For LaYbS3, the band gap is about 1.6 eV.

The valence and conduction bands of La5As2S9Cl3 are separated by 2.87 eV.

La2CoIrO6 is a narrow-gap material whose band gap is about 0.26 eV.

Another example is LaNb3O9, with a band gap of 3.22 eV.

Lanthanum monosulfide is a metallic conductor, and has no band gap.

Consider La4Se3O4, which has a band gap of 1.89 eV.